formula	value (experimental) [1]
InP (F-43m): Bond relaxation parameter of Ga on an In site in InP, (Ga-P length in InP minus In-P length of InP)/(Ga-P length of GaP minus In-P length of InP), from a linear fit over alloy composition taken to the dilute limit; 0 means the host's bond length, 1 means full relaxation to GaP's (uncertainty 0.04)	0.8
Mn2AlCo (F-43m, film, 69 nm): Tetragonal ratio c/a of a (001) film under in-plane biaxial compression to a = 5.66 Å on GaAs (about -2.7% against the 5.82 Å of the same film once annealed and relaxed to cubic; negative strain is compressive)	1.05